Cs3Sb0.26Bi1.74Cl9's band gap is 2.95 eV.

For Cs2AgTlBr6, $E_g$ = 0.95 eV.